Laboratory data

## CuWO4 (P-1): Pressure at which triclinic (P-1) CuWO4 transforms on compression to the monoclinic wolframite-type (P2/c) phase, seen as an abrupt change of the Cu2+ d-d absorption spectrum
Measured results
value: 9.9 GPa

## GaSe (P63/mmc): Indentation hardness of GaSe doped with 0.15 wt% Al (assigned by the authors to Ga and interstitial sites, not Se sites), raised from 0.87 GPa in pure GaSe
Measured results
value: 2.27 GPa

## KIO3 (P1): Pressure at which triclinic (P1) KIO3 transforms on compression to its first high-pressure phase, rhombohedral R3 (the transition pressure is strongly influenced by shear stress)
Measured results
value: 7 GPa

## BeS (F-43m, powder, 295 K): Pressure at which zinc-blende BeS begins to transform to the NiAs type on loading at room temperature (an upper bound on the equilibrium transition pressure)
Measured results
value: 59 GPa

## BiTeI (P3m1, trigonal layered ambient-pressure phase to high-pressure phase): structural transition from P3m1 to a high-pressure phase of undetermined structure
Measured results
value: 9 GPa

## BaS (Fm-3m): Pressure at which rocksalt (B1) BaS transforms to the CsCl-type (B2) phase on compression
Measured results
value: 6.5 GPa

## Ir (Fm-3m, powder, 300 K): Zero-pressure bulk modulus B0 = -V dP/dV of fcc Ir at 300 K, from a third-order Birch-Murnaghan fit to cell volume against pressure up to 35 GPa in a solid MgO medium, so not strictly hydrostatic (fitted with V0 = 56.48 A^3 per 4-atom cell and B0' = 6.0); positive means the cell shrinks under pressure
Measured results
value: 360 GPa

## Co (P63/mmc): Pressure above which the Raman frequency of the E2g transverse optical phonon of hcp Co departs from a linear dependence on density, in static compression to 120 GPa
Measured results
value: 60 GPa

## LaB6 (Pm-3m, powder): Zero-pressure isothermal bulk modulus K0 = -V dP/dV, from the smooth decrease of cell volume under pressure at room temperature, with no phase transition up to at least 25 GPa
Measured results
value: 164 GPa

## GaSb (F-43m): Third-order elastic constant C111 of GaSb: change of the stiffness C11 per unit Lagrangian strain along the same cube axis (tensile positive; negative means tension softens it). It is one of the cubic terms of the strain energy under a [110] uniaxial stress, not the whole [110] response. Uncertainty 6 GPa
Measured results
value: -475 GPa

## BaClF (P4/nmm, powder): Pressure at which the tetragonal matlockite structure starts to transform to a high-pressure phase, on increasing quasi-hydrostatic pressure (not uniaxial stress) at room temperature
Measured results
value: 21 GPa

## ZnO (P63mc, polycrystal, 300 K): Isothermal bulk modulus after the change from wurtzite to rocksalt: the rocksalt phase's own value at 300 K and zero pressure (B' fixed at 3.54; 191 GPa if the expansivity is held constant in the fit)
Measured results
value: 201 GPa